Zn5In2S8 is a semiconductor with a band gap of around 2.84 eV. AgInS2 (chalcopyrite) has a 1.9 eV band gap. LiIn(IO3)4 is characterized by a band gap of 4.27 eV. The valence and conduction bands of neodymium indium oxide are separated by around 4.13 eV.